{"formula": "PdS (P42/m, powder): Pressure at which tetragonal PdS, on compression at room temperature, begins to transform to a high-pressure phase of unsolved structure (the two phases coexist up to about 29.5 GPa)", "source": "lab-measured", "value [GPa]": 19.5}
{"formula": "Y (P63/mmc): Approximate measured pressure at which hcp Y transforms to the Sm-type (R-3m) structure on compression", "source": "lab-measured", "value [GPa]": 10}
{"formula": "MgF2 (P42/mnm, 300 K): Pressure at which rutile MgF2 turns into the CaCl2-type (Pnnm) phase on compression at 300 K; Pnnm is the stable form above it", "source": "lab-measured", "value [GPa]": 9.9}
{"formula": "P (R-3m, 298 K): Bulk modulus B0 of A7 phosphorus, extrapolated to zero pressure by a Vinet fit to its volume under hydrostatic pressures of about 5 to 10 GPa at room temperature (with B' = 1.9 and V0 = 15.88 A^3 per atom)", "source": "lab-measured", "value [GPa]": 68}
{"formula": "GeTe (R3m, powder): Pressure at which rhombohedral GeTe transforms to the face-centred cubic phase on compression", "source": "lab-measured", "value [GPa]": 4.2}
{"formula": "LaAlO3 (R-3c): Hydrostatic pressure (compression, not biaxial strain) at which the octahedral tilt of rhombohedral LaAlO3 falls to zero, in a second-order transition to the cubic phase", "source": "lab-measured", "value [GPa]": 14.8}
{"formula": "LaGaO3 (R-3c): Approximate pressure of the orthorhombic (Pbnm) to rhombohedral (R-3c) transition of LaGaO3 with 12% of La replaced by Nd, up from 2.2 GPa in the undoped crystal", "source": "lab-measured", "value [GPa]": 7.8}
{"formula": "TlInTe2 (I4/mcm, powder): Highest hydrostatic pressure reached, up to which X-ray diffraction shows the tetragonal I4/mcm structure persisting at room temperature (a lower bound on any structural transition pressure)", "source": "lab-measured", "value [GPa]": 33.5}
{"formula": "SiO2 (P3121, 873 K): Elastic constant C12 of quartz after heating changes it from the trigonal low form (P3121/P3221) to the hexagonal high form (beta, P6222/P6422), at 600 °C. An absolute value, not a difference; up from a mean measured 6.9 GPa for low quartz at room temperature", "source": "lab-measured", "value [GPa]": 12}
{"formula": "NaFeF3 (Cmcm, CaIrO3-type post-perovskite to Sb2S3-type, 300 K): post-perovskite (Cmcm) to Sb2S3-type (Pnma); upper bound of the 21.2-22 GPa bracket on compression", "source": "lab-measured", "value [GPa]": 22}
{"formula": "LaMnPO (P4/nmm, ZrCuSiAs type): antiferromagnetic insulator to antiferromagnetic metal", "source": "lab-measured", "value [GPa]": 20}
{"formula": "Bi2TeI (R-3m, powder): Hydrostatic pressure (not biaxial strain) at which the ambient layered structure of Bi2TeI starts to transform into an unidentified intermediate phase, on compression at room temperature; approximate", "source": "lab-measured", "value [GPa]": 7}
{"formula": "CdTe (Fm-3m): Approximate pressure at which the rock-salt phase forms from zinc blende on compressing Cd0.90Zn0.10Te (10% of the Cd replaced by Zn)", "source": "lab-measured", "value [GPa]": 5.5}
{"formula": "VSe2 (P-3m1, 1T to monoclinic C2/m): 1T (P-3m1) to C2/m structural transition", "source": "lab-measured", "value [GPa]": 13}
{"formula": "Li2O2 (P63/mmc, powder): Approximate pressure of a subtle change in the oxygen z coordinate of Li2O2 on compression, read as a second-order isostructural transition; the crystal stays P63/mmc up to 63 GPa", "source": "lab-measured", "value [GPa]": 35}
{"formula": "GeTe (R3m, powder): Pressure at which rhombohedral (R3m) GeTe was seen to turn into the rocksalt structure on compression at room temperature, judged from the merging of split diffraction lines (other studies report higher pressures)", "source": "lab-measured", "value [GPa]": 3}
{"formula": "YCrO4 (I41/amd, powder, zircon to scheelite, 300 K): first appearance of scheelite peaks on compression (coexistence up to 7 GPa)", "source": "lab-measured", "value [GPa]": 4.2}
{"formula": "Cd(GaS2)2 (I-4, powder): Pressure above which the tetragonal defect-chalcopyrite phase begins to transform to a cubic defect NaCl-type phase, on compression at room temperature", "source": "lab-measured", "value [GPa]": 17}
{"formula": "TiC (Fm-3m): Pressure up to which laser-annealed TiC stays cubic (rock salt), with no rhombohedral splitting of its diffraction lines; the highest pressure studied, so a lower bound on any transition", "source": "lab-measured", "value [GPa]": 25}
{"formula": "TiOCl (Pmmn, powder, orthorhombic layered oxyhalide, ambient-pressure phase, 300 K): Pmmn to unresolved high-pressure structure", "source": "lab-measured", "value [GPa]": 15.5}
{"formula": "VO2 (P21/c, monoclinic M1 to monoclinic M1', 300 K): isostructural M1 to M1' transition", "source": "lab-measured", "value [GPa]": 13.9}
{"formula": "RuSe2 (Pa-3): Pressure by which compression has turned semiconducting pyrite RuSe2 into a metal (gap closed), seen in electrical resistivity with no structural transition; an upper bound, stated jointly for RuSe2 and OsSe2", "source": "lab-measured", "value [GPa]": 15}
{"formula": "ZrO2 (Fm-3m, powder): Pressure above which zirconia with 8 mol% Y2O3 takes the cubic fluorite structure on compression at room temperature, judged by a single remaining Raman peak (reversible transition from the tetragonal phases)", "source": "lab-measured", "value [GPa]": 31}
{"formula": "Hf (P63/mmc, 2073 K): Bulk modulus of the high-temperature bcc (beta) phase of Hf at 2073 K (value for the bcc phase itself, not a difference from hcp)", "source": "lab-measured", "value [GPa]": 112.3}
{"formula": "TiH2 (I4/mmm): Pressure at or below which cubic (Fm-3m) TiH2 turns into the tetragonal I4/mmm phase on compression (an upper bound on the transition pressure)", "source": "lab-measured", "value [GPa]": 0.6}
{"formula": "Al2SiO5 (P-1): Approximate pressure above which Al2SiO5 becomes monoclinic kyanite III at temperatures over 2300-2500 K; it forms from the intermediate triclinic kyanite II, which replaces ordinary P-1 kyanite near 14 GPa", "source": "lab-measured", "value [GPa]": 17}
{"formula": "Fe3N (P6322, 295 K): Approximate pressure at which the Fe spin moment finishes collapsing (high spin to low spin) in nitrogen-rich ε-Fe3N1.2 at room temperature. The moment falls from the lowest pressures on. This is compression on all sides in a diamond-anvil cell, not biaxial strain", "source": "lab-measured", "value [GPa]": 30.5}
{"formula": "SiO2 (P3121): Pressure at which the alpha-quartz phase transforms on compression with 19% of Si replaced by Ge; it falls as Ge is added (about 20 GPa is quoted for pure quartz)", "source": "lab-measured", "value [GPa]": 10}
{"formula": "Sr2FeO4 (I4/mmm, powder, 3 K): Upper bound on the pressure at which the spin spiral gives way to ferromagnetic order at 3 K: the spiral is still present at 5 GPa and the order is ferromagnetic at 8 GPa", "source": "lab-measured", "value [GPa]": 8}
{"formula": "As (R-3m, 295 K): Zero-pressure bulk modulus B0 = -V dP/dV of grey (A7) arsenic, from a third-order Birch-Murnaghan fit to the volume measured under hydrostatic pressure from 0 to 26.5 GPa (fitted with B0' = 6.2)", "source": "lab-measured", "value [GPa]": 41.2}
{"formula": "Cd2Re2O7 (Fd-3m, distorted pyrochlore to ideal pyrochlore (phase I)): critical pressure where the structural transition Ts1 drops to zero temperature", "source": "lab-measured", "value [GPa]": 3.5}
{"formula": "Li2S (Fm-3m): Pressure above which Li2S takes the hexagonal Ni2In-type (P63/mmc) structure on compression, reached reversibly from cubic Fm-3m by way of the intermediate Pnma phase", "source": "lab-measured", "value [GPa]": 30}